MnAlGe
Forbidden gap: 0 eV

Hg2GeTe4
Forbidden gap: 0.4 eV